K₂Sn₂S₈'s band gap is around 2.16 eV.

The band gap of RbBiS₂ is 1.36 eV.

The band gap in MnSb₂S₄ amounts to 1.0 eV.

The conduction band of ZrS₃ lies 2.1 eV above its valence band.

For Li₂In₂GeS₆, $E_g$ = 3.45 eV.

KAgCdS₂ is a semiconductor. Its band gap is approximately 1.92 eV.